For Li2CO3, the energy gap is 7.5 eV.

Li has an energy gap of 0 eV. It is a metal.

C6Li is a metal ($E_g$ = 0 eV).

With an energy gap of 2.2 eV, Li0.5Ag0.5GaSe2 is a semiconductor.

LiInSe2 is a semiconductor with an energy gap of around 2.86 eV.

Li3GaP2 possesses an energy gap of 2.18 eV.

The energy gap of LiI is around 6.1 eV.

Li3Sb (hexagonal) ($E_g$ = 1.0 eV) is a semiconductor.

The energy gap in LiNb0.94Ta0.06O3 amounts to around 3.87 eV.

Cu3LiSn2O6 has an energy gap of about 2.2 eV.